Band gap
- Sr2Sb2Se3O2: 1.72 eV
- MgBi2O6: 1.8 eV